Values from experiment

formula	Ce3+ emission energy (measured) [eV]
Lu2Si2O7 (C2/m, as the absorption less the Stokes shift)	3.25
BaF2 (Fm-3m, from the absorption and Stokes shift)	4.06
Ca3Sc2Si3O12 (Ia-3d, from the absorption and Stokes shift)	2.43